Nb3.08Al0.92 (Pm-3n) by measurement -> unit cell a = 5.186 Å
YCo2Si2 (I4/mmm, powder) by measurement -> unit cell a = 3.888 Å, c = 9.734 Å